Bandgap
- SnS0.8Se1.2: 1.53 eV
- BaHgSnSe4: 1.98 eV
- Cs2SnCl5.11Br0.89: 4.42 eV
- La3SnGa5O14: 4.6 eV
- Rb2Sn4S9: 2.56 eV
- CaSnN2: 2.3 eV
- bismuth stannate (Bi2Sn2O7): 2.75 eV
- Ba2SnS5: 2.38 eV
- SrSnP: 0 eV
- PtSn: 0 eV